Take the band gap of CuIn0.88Ga0.12Se2 to be 1.02 eV.

Ca3Cu2O4Cl2 has a 1.4 eV band gap.

Cs3Cu2I5 possesses a band gap of about 3.8 eV.

The valence and conduction bands of CuGaTe2 are separated by approximately 1.23 eV.